How wide is the band gap in PbGa4S7? It's 3.08 eV.

The band gap of Pu3S4 is approximately 0.5 eV.

$E_g$(Er3GaS6) = 3.08 eV.

With a band gap of approximately 2.2 eV, CuPS3 is a semiconductor.

The conduction band of La0.92Bi1.08S3 lies 0.98 eV above its valence band.

Cu2GeS1.2Se1.8 has a 1.26 eV band gap.